Eg(ErNi0.96Sb) = 0.1 eV. The energy gap of Ca5Al2Sb6 is around 0.5 eV. Zinc monoantimonide (Eg = 0.56 eV) is a semiconductor. GaAs0.5Sb0.5 has a 0.81 eV energy gap.